Bandgap
- CaAlSi: 0 eV
- CaPtAs: 0 eV
- Ca5Sb2(NH)2: 1.88 eV
- CaPtIn2: 0 eV